How wide is the band gap in Ag8GeTe6? It's 0.43 eV.

It takes 1.85 eV to lift an electron across the band gap of AgAlSnSe4.

It takes 2.63 eV to lift an electron across the band gap of AgHgPS4.

The band gap is 1.8 eV in K2Ag2SnSe4, against 0.5 eV in AgCrSe2.

It takes around 0.1 eV to lift an electron across the band gap of LiAg3(RuO3)2.

AgH3C4IN is characterized by a band gap of approximately 2.92 eV.

The conduction band of AgCd2GaSe4 lies about 1.7 eV above its valence band.

Ag2WO4 has a 3.21 eV band gap.

Ag2HgSnS4 is known to have a band gap of around 1.38 eV.